compound & method & elastic constant C66 [GPa] \\
\hline
TeO2 (P41212, 303 K) & experiment & 65.8 \\
Fe0.99Mg0.01CO3 (R-3c) & experiment & 59 \\
Ca(HO)2 (P-3m1) & experiment & 36.3 \\
Ca0.9988Sr0.0012CO3 (Pnma) & experiment & 27.5 \\
La2CuO4 (Cmce, orthorhombic) & experiment & 66.9 \\
SiO2 (P3121) & experiment & 39.9 \\
TiO2 (P42/mnm) & experiment & 192 \\
AlPO4 (P3221) & experiment & 27.9 \\
GaSe (P-6m2) & experiment & 36.3 \\
MnCO3 (R-3c) & experiment & 66 \\
AlPO4 (P3121) & experiment & 28.4 \\
Ca(HO)2 (P-3m1) & experiment & 35 \\